For SmNbO4, $E_g$ = 4.95 eV. The band gap in Eu4O4Se3 amounts to 1.26 eV. AgNbO3 is known to have a band gap of 2.8 eV. Take the band gap of Si3(BiO3)4 to be 4.35 eV. For Bi12TiO20, $E_g$ = 3.1 eV. The accepted value for the band gap of Li2TiTeO6 is 3.67 eV.